Li3N possesses a band gap of around 2.2 eV.

Take the band gap of Li5AlSe4 to be about 3.65 eV.

LiBa2GaS4 is a wide-gap material. Its band gap is about 3.54 eV.

The band gap of LiZnAs (1.51 eV) is narrower than that of Li2MgSnSe4 (2.62 eV).

Li2Pd3B is a metal, with no band gap.